Ba2ScTaO6 has a 4.66 eV band gap. Take the band gap of SrScCuS3 to be about 2.24 eV. The band gap in ZnSc2S4 amounts to 2.1 eV. Tl7Sb2 is a metal (Eg = 0 eV).